Researchers measured Au (Fm-3m) and found that its volume change on melting is 5.5 %.